Laboratory data

When Tb4Sb3 (I-43d) is measured, the unit cell is a = 9.159 Å, 27.44 Å³ per atom.
Researchers measured HfPt (Pm-3m) and found that its unit cell is a = 3.23 Å, 16.85 Å³ per atom.